Going from CoTa2O6 to Sr2TaInO6, the energy gap rises from 3.22 eV to 3.84 eV. With an energy gap of around 1.92 eV, RbTaGeS5 is a semiconductor. How wide is the energy gap in MgTa2O6? It's about 4.28 eV.